| Material | Band-gap energy (eV) |
|---|---|
| Ti75Nb25 | 0 |
| Tb4Ti(SeO)4 | 0.33 |